The energy gap in Sr₂TaInO₆ amounts to 3.84 eV.

Bismuth titanate (Bi₄Ti₃O₁₂) has a 3.1 eV energy gap.